The band gap is 0 eV for Cu2Sb, 0.55 eV for In0.14Ga0.86Sb, 1.2 eV for OsSbS, 2.07 eV for La4InSbS9, 0.23 eV for Ga0.2In0.8Sb and 1.32 eV for Pb5Sb4S11.